Table 9. Forbidden gap of some solids
Material	E_g (eV)
Ag₂BaGeSe₄	1.57
Na0.2K0.8AsSe2	2.07
EuSe	1.8
CdGa₂Se₄	2.43
GePb₄Se₅	0.35
ZnLa₂Se₄	1.86
Cu₂CdSnSe₄	0.94
Cu₂Se	1.2
Cu₂CdGeSe₄	1.2
ZnCr₂Se₄	1.28